Energy gap
- NaBi(WO4)2: 3.47 eV
- Cs2WO1.3Cl4.7: 1.35 eV